{"formula": "V3Si (Pm-3n, polycrystal): Annealing temperature at which A15 V3Si and V3Ga were found completely miscible: V3Si(1-x)Ga(x) is a solid solution for every x from 0 to 1, with no miscibility gap at this temperature (not a critical temperature)", "source": "lab-measured", "value [degC]": 1000}